| Crystal | E_g (eV) |
|---|---|
| samarium cuprate (Sm2CuO4) | 1.2 |
| MgCu2 | 0 |
| Cu1.85Zn0.66Cd0.44SnS4.1 | 1.41 |
| InCuSnS4 | 1.52 |
| EuCu3Fe4O12 | 0.12 |
| BiCuOS0.5Se0.5 | 0.89 |